## CoCu2SnS2Se2 (I-42m, 97% dense, 295 K)
Experimental results
bulk modulus: 61 GPa

## KBr (Fm-3m)
Experimental results
bulk modulus: 15 GPa